RbH possesses a bandgap of around 4.91 eV.

Consider Ba1.724H2.447Cl, which has a bandgap of about 3.1 eV.